The forbidden gap of germanium monotelluride is 0.7 eV.

Cu2CdGeS1.6Se2.4 exhibits a forbidden gap of approximately 1.61 eV.

Cu1.92Zn0.98Ge0.18Si0.85Se4's forbidden gap is 1.95 eV.

For YGe, the forbidden gap is zero.

Li0.1Zn0.9Ge1.1Ga0.9N3 is a wide-gap material with a forbidden gap of 3.1 eV.

Ru₂Ge₃ (high-temperature) is a narrow-gap material. Its forbidden gap is about 0.34 eV.

The accepted value for the forbidden gap of CuLa₃GeSe₇ is 2.0 eV.

ZrGeTe₄ is known to have a forbidden gap of about 0.5 eV.

Cu0.665Ga0.635Ge0.36S2 possesses a forbidden gap of 2.28 eV.

Consider Ba₃GeO, which has a forbidden gap of about 0.58 eV.